Measured properties

According to lab measurements, EuAl3Pb2O8 (Pn-3m) has a unit cell of a = 9.458 Å, 15.11 Å³ per atom.